Table 2. Band gap of some solids
Material	$E_g$ (eV)
Cs₂In₂Cl₆	3.0
cesium hexaiodoplatinate(IV)	1.3
Cs3Sb0.48Bi1.52Cl9	2.88
CsEuAsS₃	2.0
caesium telluride	3.3
CsInSe₂	2.81
cesium antimony chloride (Cs₃Sb₂Cl₉)	3.0
cesium iodide	6.2
caesium lithium molybdate	4.2
Cs₂FeAgCl₆	1.55